Experimental results

When Na2MnTeO6 (R-3, 3-layer polytype, 298 K) is measured, the unit cell is a = 5.215 Å, c = 15.94 Å. Researchers measured C4H5O4Br (P212121, 296 K) and found that its unit cell is a = 7.578 Å, b = 8.735 Å, c = 9.371 Å, 11.08 Å³ per atom. Researchers measured LiMn2O4 (Fd-3m) and found that its unit cell is a = 8.248 Å, 10.02 Å³ per atom. Researchers measured CaIrO3 (Cmcm) and found that its unit cell is a = 3.147 Å, b = 9.866 Å, c = 7.302 Å, 11.34 Å³ per atom. Researchers measured CeCuSe2 (P21/c, 153 K) and found that its unit cell is a = 6.763 Å, b = 7.531 Å, c = 7.165 Å. When Sr0.995La0.005TiO3 (Pm-3m, 297 K) is measured, the unit cell is a = 3.905 Å. Researchers measured Mg0.5Zn0.5Ga2O4 (Fd-3m) and found that its unit cell is a = 8.328 Å. When Sr4Ru2.31Mn0.69O10 (I4/mmm, tetragonal n=3 Ruddlesden-Popper, 300 K) is measured, the unit cell is a = 3.903 Å, c = 28.138 Å. When V3Si (Pm-3n) is measured, the unit cell is a = 4.738 Å, 13.30 Å³ per atom. Researchers measured Zr6CoSb2 (P-62m, polycrystal) and found that its unit cell is a = 7.752 Å, c = 3.658 Å. When H6C2SN4 (P-1, 100 K) is measured, the unit cell is 10.90 Å³ per atom. When Sr0.4Ca0.6RuO3 (Pnma) is measured, the unit cell is a = 5.519 Å, b = 7.78 Å, c = 5.487 Å. When Na2CdSn (P63/mmc) is measured, the unit cell is a = 4.99 Å, c = 10.111 Å. Researchers measured Sm3Ge13Ru4 (Pm-3n) and found that its unit cell is a = 9.016 Å, 18.32 Å³ per atom. Researchers measured CdGa2O4 (Fd-3m, powder) and found that its unit cell is a = 8.59 Å. When InCuS2 (I-42d) is measured, the unit cell is a = 5.517 Å, c = 11.06 Å, 21.04 Å³ per atom. When Hg5Br2O4 (Ibam) is measured, the unit cell is a = 6.08 Å, b = 11.89 Å, c = 11.76 Å, 19.32 Å³ per atom. When C7H5Cl5OTi (P-1, 123 K) is measured, the unit cell is 15.56 Å³ per atom. When CrTeO3F (P21/c, powder) is measured, the unit cell is a = 5.028 Å, b = 5.073 Å. Researchers measured TmMn6GaGe5 (P6/mmm) and found that its unit cell is a = 5.184 Å, c = 8.157 Å. Researchers measured RbTaCu2Se4 (Ama2) and found that its unit cell is a = 7.746 Å, b = 19.246 Å, c = 5.722 Å, 26.66 Å³ per atom. When K3YbV2O8 (P-3m1, 293 K) is measured, the unit cell is a = 5.845 Å, c = 7.569 Å. When TiC0.6N0.4 (Fm-3m, 298 K) is measured, the unit cell is a = 4.294 Å. When Tl3IrN6O12 (Fm-3m) is measured, the unit cell is a = 10.73 Å, 14.04 Å³ per atom. Researchers measured FeCo (Im-3m) and found that its unit cell is a = 2.852 Å. When C8H8NO (P-1, 293 K) is measured, the unit cell is 9.55 Å³ per atom. Researchers measured Na2CO3 (C2/m, 110 K) and found that its unit cell is 11.39 Å³ per atom. Researchers measured Al0.18In0.82N (P63mc, film) and found that its unit cell is a = 3.49 Å. Researchers measured EuAg0.95TeF (P4/nmm) and found that its unit cell is a = 4.325 Å, c = 9.549 Å. When Co(SiP)3 (P21) is measured, the unit cell is a = 5.899 Å, b = 5.703 Å, c = 12.736 Å. When CeMn2Si2 (I4/mmm) is measured, the unit cell is c = 10.519 Å. When NbOI2 (C2, 296 K) is measured, the unit cell is a = 15.113 Å, b = 3.939 Å, c = 7.528 Å.